Experiments find that Al2CdS4 (I-4) has a highest zone-centre phonon of 446.9 cm⁻¹.